Table 8. Energy gap of some solids
Material	E_g (eV)
ZnSe0.91Te0.09	2.42
MnSb2Se4	0.31
CuGa0.95In0.05Se2	1.65
Tl4SiSe4	1.7
CuCd2InSe4	1.05
K3AgSn3Se8	1.8